For Pb4(BO3)2SO4, E_g = 3.65 eV. Rhenium selenide sulfide (ReSeS) is a semiconductor whose band gap is around 1.39 eV. Beryllium monosulfide is known to have a band gap of 5.5 eV. Rh17S15 has a band gap of 0 eV. It is a metal. Consider barium sulphide (BaS), which has a band gap of approximately 3.8 eV. ZnTm2S4 (E_g = 3.6 eV) is a wide-gap material. K2SnAs2S6's band gap is 1.89 eV. What is the band gap of ruthenium disulphide (RuS2)? It is around 1.3 eV. In2FeS4 (E_g = 1.38 eV) is a semiconductor. Sr2MnGe2OS6 has a band gap of 3.2 eV.